What is the band gap of Mo2N? It has none, as it is a metal.

MoP has a band gap of 0 eV. It is a metal.

Mo0.5Ru0.5 is a metal, with no band gap.

For AgLu(MoO4)2, the band gap is 3.08 eV.